Be₁₃Eu is metallic, so its band gap is 0 eV. ZrBe₁₃ is metallic, so its band gap is 0 eV. What is the band gap of LaBe₁₃? It has none, as it is a metal. The band gap of CsBa₂Nb₃O₁₀ is 3.25 eV. BaGe₃ is a metal (E_g = 0 eV). For BaLa₄Ti₄O₁₅, the band gap is 3.85 eV. The conduction band of Ba₃SnSb₂Se₈ lies 0.97 eV above its valence band. Barium silicide is a semiconductor with a band gap of 1.3 eV. Barium tin oxide (BaSnO₃) is a wide-gap material with a band gap of 3.1 eV. Take the band gap of BaLa₂Ti₃O₁₀ to be 3.33 eV.